Table 8. Band gap of some solids
Material	$E_g$ (eV)
NbSi₂	0
Li₂ZnSiS₄	3.9
CeRuSi	0
Ti₃SiC₂	0
CePd₂Si₂	0
La₃Pd₅Si	0